The bandgap is 2.58 eV for CdGaInS4, 2.0 eV for SnIn4S8, 2.4 eV for NaIn5S8, 2.13 eV for indium(I) bromide (InBr), 0.7 eV for In3As1.989P1.011 and 0.17 eV for indium antimonide (InSb).